The conduction band of MoH2Te2O8 lies 3.39 eV above its valence band.

For Ca5Sb2(NH)2, Eg = 1.88 eV.

How wide is the band gap in Cu0.59Ga0.575Ge0.42S2? It's approximately 2.41 eV.

LaPd2Ge2 has a band gap of 0 eV. It is a metal.

The band gap in Sr3GeOS4 amounts to around 4.1 eV.

The band gap of Si0.096Ge0.882Sn0.022 is about 0.74 eV.